Sc3FeC4 is a metallic conductor, and has no bandgap.

FeGa2.466Al0.534's bandgap is approximately 0.35 eV.

The bandgap of SrFe4Sb12 is 0 eV, as it is metallic.

UFe2Si2 is a metal ($E_g$ = 0 eV).

Consider LiFeP2O7, which has a bandgap of around 2.58 eV.

FeB has a bandgap of 0 eV. It is a metal.